How wide is the bandgap in Cu₆GeWSe₈? It's about 1.59 eV. Cu₂GeS₃ has a bandgap of around 1.59 eV. Cu2Sn0.5Si0.5S3 is characterized by a bandgap of 1.4 eV. How wide is the bandgap in CsCu₅S₃? It's about 1.41 eV. CuTe₂I has a 1.2 eV bandgap. The accepted value for the bandgap of Ba₂SrSc₂Cu₂S₂O₅ is around 3.12 eV.